Tl₄PbTe₃ is a narrow-gap material. Its band gap is approximately 0.19 eV.

In0.75Tl0.25 is metallic, so its band gap is 0 eV.

Tl₄GeS₄ is a semiconductor whose band gap is 2.1 eV.

The band gap of AgTlS₂ is around 1.1 eV.